Measured properties

## MoP (P-6m2, powder, 295 K): Lattice constant c (absolute value) under 60.6 GPa of quasi-hydrostatic pressure (solid neon) at room temperature, still in the WC-type structure; it shrinks from 3.1993 A at 0.8 GPa in the same run
Measured results
value: 3.0664 A

## Sr3Ir2O7 (Ccce, film): Lattice constant along the long stacking axis (film normal) under biaxial, not uniaxial, tensile epitaxial strain of about +0.15% in the IrO2 planes (positive is tensile); contracted from the bulk 20.935 A that the source quotes; uncertainty 0.04 A
Measured results
value: 20.81 A

## TiPd (Pm-3m, (Pmma setting): Lattice constant a of the orthorhombic B19 (Pmma) martensite into which CsCl-type TiPd transforms on cooling (Pmma setting, with b the short axis)
Measured results
value: 4.55 A

## Sr(MnAs)2 (P-3m1, 5 K): Lattice constant c (P-3m1 cell) of SrMn2As2 at 5 K, in the collinear antiferromagnetic state with spins antiparallel from one Mn plane to the next; the value itself, not a change; uncertainty 0.01 A
Measured results
value: 7.24 A

## AlNi3 (Pm-3m, polycrystal, 20 K): Mo-Ni third-shell distance (24 Ni) around Mo in Ni3Al with 2 at.% Mo, by EXAFS at 20 K, uncertain by 0.005 A. Mo was found on the Al site, not the Ni site
Measured results
value: 4.391 A

## LaNiO2 (P4/mmm): Lattice constant c under a hydrostatic pressure of 12 GPa (down from 3.360 A at 0.3 GPa)
Measured results
value: 3.284 A

## NiSi (Pmmn, polycrystal, 295 K): Lattice constant b (the shortest axis) of Pmmn NiSi under 5.1 GPa of hydrostatic pressure at room temperature, down from 3.021 A at zero pressure
Measured results
value: 2.9739 A

## Te2Ir (Pa-3, 390 K): Cubic lattice constant (the value itself, not a change) of pyrite-type IrTe2 with about a quarter of its Ir sites vacant (Ir3Te8), measured at 390 K, above its rhombohedral-to-cubic transition at 350 K
Measured results
value: 6.4152 A

## Nb3Sn (Pm-3n, powder): Cubic lattice constant of the most Si-rich A15 Nb3(Sn,Si) alloy of a series that reaches the limit of about 50% of the Sn replaced by Si; Si shrinks the cell, from 5.292 A at the Sn-rich end of the series to this value
Measured results
value: 5.235 A

## TaSe2 (P63/mmc, 40 K): Lattice constant c of 2H-TaSe2 at 40 K under 15.3 GPa of hydrostatic pressure (down from 12.574 A at 0.3 GPa, same temperature)
Measured results
value: 11.383 A

## InN (P63mc, film): Mean In-In second-neighbour distance with 3.7% of the In in InN replaced by Ga (uncertainty 0.01 A; 3.52 A in pure InN)
Measured results
value: 3.52 A

## B13C2 (R-3m, 293 K): Hexagonal lattice constant a under quasi-hydrostatic compression of 65 GPa, down from 5.5962 Å at ambient pressure, with no phase transition
Measured results
value: 5.2683 A

## YGa2 (P6/mmm, powder): Lattice constant c under a hydrostatic pressure of 1.40 GPa (4.094 A at zero pressure)
Measured results
value: 4.05 A

## Ba(AsPd)2 (P4/mmm, 295 K): Lattice constant c at room temperature of the unchanged P4/mmm (CeMg2Si2-type, one formula unit per cell) polymorph of BaPd2As2, the reference for comparison with the I4/mmm polymorph, whose cell holds two formula units; the value itself, not a difference
Measured results
value: 5.7536 A

## TaSe2 (P63/mmc, 3-layer polytype, powder, 3 K): In-plane lattice constant a (hexagonal axes) of TaSe2 in the trigonal prismatic 3R form (R3m) at 3 K, nearly the same as in the 2H form
Measured results
value: 3.431 A

## NaF (Fm-3m): upper limit on the rumpling of the (100) surface, the height difference between Na and F ions in the top layer (the measured rumpling was smaller than its error bar)
Measured results
value: 0.02 A

## TiAl (P4/mmm, polycrystal): Lattice constant c of the γ-TiAl phase at room temperature with 5 at.% Nb in place of Ti in a Ti-44Al-0.2B alloy, almost unchanged from 4.0603 Å without Nb
Measured results
value: 4.0611 A

## Cr3Te4 (C2/m, powder, (I2/m setting, 5 K): In-plane lattice constant b (I2/m setting) in the magnetically ordered, mainly ferromagnetic state at 5 K, against 3.9268 A in the paramagnetic state at 350 K; thermal contraction is not subtracted
Measured results
value: 3.9299 A

## MnRh (Pm-3m, film, 20 nm): Room-temperature out-of-plane lattice constant c of a 20 nm epitaxial MnRh(001) film strained in the (001) plane by MgO(001). It is 0.9% larger than the quoted bulk value of 3.045 Å, which implies in-plane compression; the in-plane strain is not reported
Measured results
value: 3.073 A

## InTe (I4/mcm, powder, 80 K): Mean distance from Se to its second shell, the four eight-coordinated In+ atoms, in InTe0.9Se0.1 (10% of Te replaced by Se) at 80 K; uncertainty 0.035 A
Measured results
value: 3.557 A

## Ga2Se3 (Cc, film): Out-of-plane lattice constant of the zinc-blende subcell of a thin epitaxial Ga2Se3 film on Si(001) with about 8% of the cations Cr. A similar undoped film has 5.436 A, so Cr shrinks it by 0.004 A
Measured results
value: 5.432 A

## GaAs (F-43m, 80 K): Sn-As nearest-neighbour bond length around a substitutional Sn donor on the Ga site in GaAs (5e18 cm-3 Sn, about 80 K): 2.57 +/- 0.02 A, which is 0.12 A longer than the host Ga-As bond of 2.45 A
Measured results
value: 2.57 A

## ZrO2 (P42/nmc, powder): Y-O bond length around a Y dopant on the Zr site in yttria-stabilized zirconia, from EXAFS; one value is quoted for both the tetragonal and cubic forms, with Y eight-coordinated and the compensating oxygen vacancies next to Zr (Y content not stated)
Measured results
value: 2.33 A

## Fe2O3 (R-3c): Hexagonal lattice constant a of hematite at a quasi-hydrostatic pressure of 25.3 GPa, down from 5.0354 A at ambient pressure
Measured results
value: 4.8943 A